K₂HC₃N₃O₃ is a wide-gap material whose band gap is 4.94 eV. It takes about 1.97 eV to lift an electron across the band gap of BaZrN₂.